CsTl0.84Cl3 has a wider gap (2.5 eV) than Re6Se8Cl2 (1.58 eV).

The gap is 8.5 eV in muriate of potash, against 2.85 eV in Cs3Sb1.7Bi0.3Cl9.

The gap of cesium hexachlorostannate (Cs2SnCl6) is 3.9 eV.

The gap of CsPb2Cl1.77Br3.23 is around 3.91 eV.